MgB7 exhibits a band gap of about 1.9 eV.

Mg0.27Zn0.73O has a 3.92 eV band gap.

The valence and conduction bands of MgF2 are separated by around 12.2 eV.

Mg3Sb1.4Bi0.6 is known to have a band gap of 0.27 eV.